The accepted value for the band gap of K2CsSb is approximately 1.0 eV. The valence and conduction bands of CsInSnS4 are separated by around 2.92 eV. The conduction band of caesium iodate lies 4.2 eV above its valence band. Cesium hafnium chloride (Cs2HfCl6) has a wider band gap (5.6 eV) than CsTaN2 (2.2 eV). Cs2SnI0.43Cl5.57's band gap is 3.32 eV. What is the band gap of CsZnErTe3? It is 2.12 eV. The band gap of Cs2Nb4O11 is 3.7 eV. For Cs2HgGe3S8, Eg = 3.27 eV. Eg(Cs2MgSn3Se8) = 1.92 eV.